Measured properties

## AlNi (Pm-3m, polycrystal): Approximate solubility of Ag in B2 NiAl: the Ag content left in the NiAl phase when the excess has separated as Ag-rich particles, in alloys of 0.5 and 1 at.% Ag overall, annealed 30 h at 1473 K and furnace cooled (the site that Ag takes was not determined)
Experimental results
value: 0.3 at.% Ag